| Crystal | Band gap (eV) |
|---|---|
| MgSrSnSe4 | 1.8 |
| Ti(SnO2)2 | 1.5 |
| Li2SrSnS4 | 3.1 |
| CaSnN2 | 2.3 |
| SnS | 1.08 |
| Nb2Sn2O7 | 2.3 |
| Na2Ga2SnS6 | 2.29 |
| CsBa2SnS4Cl | 2.6 |
| Cs2SnCl5.11Br0.89 | 4.42 |
| SnI2(O3F)2 | 4.08 |